Experimental results

compound, source, unit cell
"ReB2 (P63/mmc, powder)", lab-measured, "a = 2.899 Å, c = 7.493 Å"